LaNiPO has a band gap of 0 eV. It is a metal. LaCoPO is metallic, so its band gap is 0 eV. For LaNiC₂, the band gap is zero. The band gap of LaVSb₃ is 0 eV, as it is metallic. LaBiFe₂O₆ has a 2.17 eV band gap. LaRh₅ is metallic, so its band gap is 0 eV. It takes 2.7 eV to lift an electron across the band gap of CaLa₂S₄. LaPt has no band gap: it is a metal. For La₃WO₆Cl₃, $E_g$ = 3.84 eV. What is the band gap of La₂S₃? It is 2.8 eV.